The gap of U3Sb4Co3 is 0 eV, as it is metallic.

LaRhSb is a metal (E_g = 0 eV).

BaRu4Sb12 is a metal, with no gap.

The accepted value for the gap of Ga0.938In0.062As0.059Sb0.941 is around 0.64 eV.

The accepted value for the gap of Eu(CdSb)2 is 0.52 eV.

RuSb2 possesses a gap of 0.3 eV.